E_g(Sr2Ni0.4Zn0.6TeO6) = 3.86 eV.

TlNi2Se2 is a metal (E_g = 0 eV).